Laboratory data

As measured, CeZn5 (P6/mmm) is found to have a unit cell of a = 5.43 Å, c = 4.28 Å, 18.21 Å³ per atom.
LiYGa4 (P-6m2) was studied experimentally, and its unit cell equals a = 4.317 Å, c = 6.872 Å, 18.48 Å³ per atom.